BiLi has no bandgap: it is a metal.

For CaPd₂Bi₂, the bandgap is zero.

CuBiSeCl₂ is a semiconductor whose bandgap is around 1.33 eV.

Bi₃Te is a metallic conductor, and has no bandgap.